Band gap
- Mo₅Si₃: 0 eV
- Mn₅Si₃: 0 eV
- CeRuSi: 0 eV
- MgSiN₂: 5.6 eV
- Ta₂Si: 0 eV
- VSi₂: 0 eV
- Mg₂SiO₄: 8.7 eV
- Si₂Al₄O₄N₄: 5.0 eV
- SrMg₃SiN₄: 3.9 eV
- Si0.046Ge0.945Sn0.009: 0.7 eV